Cs3Bi1.34Sb0.66Br9 has a bandgap of about 2.49 eV. RbPb2Br4I is known to have a bandgap of 2.94 eV.